{"formula": "SnO2 (P42/mnm): Mode Grüneisen parameter, -dln(frequency)/dln(volume), of the A1g Raman mode (633 cm-1) of rutile SnO2 under pressure up to 14 GPa; positive means the mode stiffens under compression", "source": "measured", "value [1]": 1.65}
{"formula": "SiO2 (P3221, 40 K): Smallest principal g factor of the unpaired electron of the E'4 centre (one hydrogen atom in an oxygen vacancy) in alpha-quartz at 40 K", "source": "measured", "value [1]": 2.0005}
{"formula": "EuVO4 (I41/amd, powder, zircon, 300 K): B0'", "source": "measured", "value [1]": 5.6}
{"formula": "ZrSiO4 (I41/amd): Higher of the two effective EPR g values of dilute Cr on a Si site in zircon (the Z centre, inferred to be Cr3+ with a large zero-field splitting)", "source": "measured", "value [1]": 3.9118}